Sr2CdGe2OS6 possesses a band gap of about 3.13 eV. With a band gap of approximately 0.16 eV, BaFe2S3 is a narrow-gap material. For bismuth thioiodide, the band gap is 1.63 eV. ScTlS2 possesses a band gap of around 1.51 eV.